| Compound | Band gap (eV) |
|---|---|
| Hf₂Se₃S | 1.35 |
| Tl₂Ge₂Se₅ | 2.0 |
| As₂Se₃ | 2.1 |
| Ga0.995B0.005Se | 1.96 |
| Ga2.25As0.75Se2.25 | 1.7 |
| NaAsSe₂ | 1.87 |
| CuGa0.25In0.75Se2 | 1.13 |
| AgGa0.5In0.5Se2 | 1.4 |
| Gd1.05Sc0.95Se3 | 1.2 |
| Tl₂SnHgSe₄ | 1.26 |